Reported measurements

formula & method & value [%/GPa] \\
\hline
LiBr (Fm-3m, 298 K): relative change of the thermal conductivity per GPa of pressure (positive for a rise), near ambient pressure, from measurements up to 2 GPa at about 298 K & experiment & 28.9 \\